Consider aluminium hydride, which has a band gap of 3.72 eV. PuAl2 is a metal, with no band gap. It takes 0.94 eV to lift an electron across the band gap of Al0.2Ga0.8Sb. The band gap of lanthanum aluminum germanide (LaAlGe) is 0 eV, as it is metallic. CsAl0.33W1.67O6 has a 3.5 eV band gap. What is the band gap of Au2Al? It has none, as it is a metal. What is the band gap of AlLa? It has none, as it is a metal. It takes approximately 2.16 eV to lift an electron across the band gap of aluminium arsenide. Another example is CuAlBr2Cl2, with a band gap of around 4.39 eV. For magnesium thioaluminate, the band gap is 4.14 eV.